Table 2. Band gap of some solids
Material	E_g (eV)
BaTiSe3	0.2
Pb2P2Se6	1.88
Cs2CdSn3Se8	2.16
CuIn3Se5	1.21